RbCuZrS3
Energy gap: 1.44 eV

BiCuOS0.5Se0.5
Energy gap: 0.89 eV

CuCr2Se4
Energy gap: 0 eV

MgCu2O3
Energy gap: 1.0 eV